Take the gap of indium germanate to be 4.43 eV. Another example is titanium(III) oxide chloride (TiOCl), with a gap of around 1.8 eV. Manganese(II) oxide is characterized by a gap of 3.6 eV. For BiFeWO6, the gap is 2.35 eV. The accepted value for the gap of Ca5(PO4)2(SiO4) is about 5.16 eV. The gap in neodymium hafnate amounts to 5.0 eV. Eg(Bi12TiO20) = 3.1 eV. Bismuth cobaltite and SrNb2V2O11 have gaps of 1.7 and 2.01 eV, respectively. It takes 9.0 eV to lift an electron across the gap of silicon(IV) oxide (SiO2).